Experiments find that EuIn4Ni (Cmcm, of the Eu moments, for Eu) has a Néel temperature of 16 K.

Experiment gives AlB4Tm (Pbam, from the specific heat, on a single crystal) a Néel temperature of 6.8 K.

Experiments find that Pb2VO(PO4)2 (P21/c, by neutron diffraction, on a single crystal) has a Néel temperature of 3.5 K.

Experiments find that CsCo2Se2 (I4/mmm, roughly, by magnetic susceptibility, on a single crystal) has a Néel temperature of 66 K.

Experiment gives FeGe2 (I4/mcm, to an incommensurate spin-density wave) a Néel temperature of 289 K.

Experiment gives Mn7O12Pb (R-3) a Néel temperature of 83 K.

Experiments find that EuSnP (P4/nmm, give or take 1, by magnetic susceptibility, on a single crystal) has a Néel temperature of 21 K.

Experiments find that B2C2Gd (P4/mbm, on a single crystal) has a Néel temperature of 47 K.

Experiments find that FePO4 (P3121, by susceptibility, neutrons and Mössbauer spectroscopy, on a powder) has a Néel temperature of 24 K.

Experiments find that Cu3Mo2O9 (Pnma, by heat capacity and magnetometry, on a single crystal) has a Néel temperature of 7.9 K.

Experiment gives YbRu2Ge2 (I4/mmm, of the Yb moments, by heat capacity and susceptibility, on a single crystal, for Yb) a Néel temperature of 6.5 K.

Experiments find that Ba2IrO4 (I4/mmm, by resonant magnetic x-ray scattering, on a single crystal) has a Néel temperature of 243 K.

Experiment gives FeAgO2 (P63/mmc, by neutron diffraction, on a powder) a Néel temperature of 18 K.

Experiments find that Sr2YbRuO6 (P21/c, roughly, of the Ru moments, from magnetisation and heat capacity, on a polycrystal, for Ru) has a Néel temperature of 44 K.

Experiments find that Ni(HO)2 (P-3m1, by magnetometry) has a Néel temperature of 24.8 K.

Experiment gives HoNiC2 (Amm2, of the Ho moments, in a phase that a charge-density wave makes monoclinic, by heat capacity, on a single crystal, for Ho) a Néel temperature of 2.8 K.

Experiments find that CeAlPd (P-62m) has a Néel temperature of 2.7 K.

Experiments find that Cr3S4 (C2/m, roughly) has a Néel temperature of 280 K.

Experiments find that CoSO4 (Pnma) has a Néel temperature of 12 K.

Experiments find that HoGeAu (P63mc, from susceptibility and heat capacity, on a polycrystal) has a Néel temperature of 5.6 K.

Experiments find that Na2CrCl4 (P21/c, give or take 0.5, from the heat capacity, on a polycrystal) has a Néel temperature of 8.5 K.

Experiments find that CuSe2O5 (C2/c, by heat capacity and magnetic susceptibility, on single crystals) has a Néel temperature of 17 K.

Experiment gives SrRu2O6 (P-31m, by neutron diffraction and magnetisation, on a powder) a Néel temperature of 565 K.

Experiment gives USi2Ir2 (P4/nmm, from the magnetic susceptibility, on a single crystal) a Néel temperature of 5.5 K.